NaCrSi2O6 (C2/c) | lab-measured | unit cell 10.47 Å³ per atom
YbI3 (R-3, powder) | lab-measured | unit cell c = 20.72 Å
Ho5(GeSb)2 (Cmce) | lab-measured | unit cell a = 14.884 Å, b = 7.857 Å, c = 7.887 Å
K0.6Rb1.4PdC2 (P-3m1, 295 K) | lab-measured | unit cell a = 5.303 Å, c = 5.28 Å
NaSi3BO8 (P-1) | lab-measured | unit cell 11.33 Å³ per atom
ZrH5C5Br3 (P-1, 150 K) | lab-measured | unit cell 14.62 Å³ per atom
TlClO4 (Pnma) | lab-measured | unit cell a = 9.304 Å, b = 5.845 Å, c = 7.51 Å, 17.02 Å³ per atom
CeGa2 (P6/mmm, powder) | lab-measured | unit cell a = 4.298 Å, c = 4.334 Å
Sn (I41/amd) | lab-measured | unit cell a = 5.832 Å, c = 3.181 Å
Cu0.635Ga0.61Ge0.38S2 (I-42d) | lab-measured | unit cell a = 5.318 Å, c = 10.159 Å
K2H5F7 (P21/c) | lab-measured | unit cell 12.23 Å³ per atom
RuC4O4 (P21/c, 100 K) | lab-measured | unit cell 15.31 Å³ per atom